Consider Bi(BO2)3, which has a forbidden gap of 4.55 eV. Bi2TeO5's forbidden gap is about 3.21 eV. The conduction band of BiAgOS lies about 1.5 eV above its valence band. The forbidden gap in SrFBiS2 amounts to 1.07 eV. For Bi3TiNbO9, $E_g$ = 3.1 eV. Na3BiO4 is characterized by a forbidden gap of 2.61 eV. Take the forbidden gap of LaBiFe2O6 to be 2.17 eV. What is the forbidden gap of MnBi? It has none, as it is a metal. With a forbidden gap of 2.78 eV, Cs3Bi2Br4.48Cl4.52 is a semiconductor. The conduction band of MgBi2O6 lies about 1.8 eV above its valence band.